Experimental results

In the laboratory, Si (Fd-3m, at 1500 nm, diamond cubic, 294 K) shows a refractive index of 3.4819.
In the laboratory, KTaO3 (Pm-3m, at 633 nm) shows a refractive index of 2.2256.
According to lab measurements, Al0.657Ga0.343N (P63mc, at 632.8 nm, along c) has a refractive index of 2.21.
According to lab measurements, Si (Fd-3m, at 1970.4 nm, 299 K) has a refractive index of 3.4537.
In the laboratory, NaHgCl3O2H4 (Pnma, powder, at 589 nm, middle principal value) shows a refractive index of 1.652.
In the laboratory, ZnSb (Pbca, along c) shows a refractive index of 4.3.
In the laboratory, Ca3Ga2Ge3O12 (Ia-3d, powder, at 589 nm) shows a refractive index of 1.814.
In the laboratory, Cd2SeS (P63mc) shows a refractive index of 2.35.